Take the bandgap of silver aluminum ditelluride to be approximately 2.27 eV. Tritellurium dichloride has a bandgap of 1.52 eV. For titanium(IV) telluride, the bandgap is zero. Calcium telluride (CaTe) is a wide-gap material whose bandgap is 4.1 eV. BaTeH2(OF2)2 has a wider bandgap (5.9 eV) than Bi1.1Sb0.9Te2S (0.36 eV). Indium sesquitelluride (In2Te3)'s bandgap is 1.0 eV. For CuTe2Br, $E_g$ = 1.2 eV. $E_g$(Ba2CdTeO6) = 3.3 eV. The valence and conduction bands of Cd4HgTe5 are separated by about 1.05 eV.